Eu(CdSb)2's band gap is 0.52 eV.

Cadmium tetraphosphide (CdP4) exhibits a band gap of about 1.0 eV.